Measured properties

formula & method & saturation moment per atom [μB] \\
\hline
MnNi2In (Fm-3m) & experiment & 1.143 \\
Fe0.5Cr0.5 (Im-3m) & experiment & 0.93 \\
NdN (Fm-3m, film, 95 nm) & experiment & 0.78 \\
CrTa3S6 (P6322, 2 K) & experiment & 0.282 \\